Ag₃CuS₂ is a semiconductor. Its bandgap is 1.05 eV.

It takes approximately 0.81 eV to lift an electron across the bandgap of Ag₂SnSe₃.

Ag₈SiSe₆ and silver(II) fluoride have bandgaps of 0.97 and 2.2 eV, respectively.

Take the bandgap of Ag₇PbP₃S₁₂ to be 2.09 eV.

Ag₂ZrF₂(SeO₃)₂ has a bandgap of approximately 3.12 eV.